Cobalt ditelluride is metallic, so its bandgap is 0 eV.

With a bandgap of 0.94 eV, CuIn5Te8 is a semiconductor.

For samarium(III) telluride, the bandgap is 0.7 eV.

E_g(Bi(SbTe2)3) = 0.17 eV.

Another example is AuTeI, with a bandgap of 0.9 eV.

How wide is the bandgap in dithallium tritelluride (Tl2Te3)? It's 0.7 eV.

For disilver telluride, the bandgap is 0.06 eV.

E_g(trinickel tellurate (Ni3TeO6)) = 2.6 eV.

Pu2TeO2 has a 0.65 eV bandgap.

Manganese monotelluride (MnTe) possesses a bandgap of around 1.3 eV.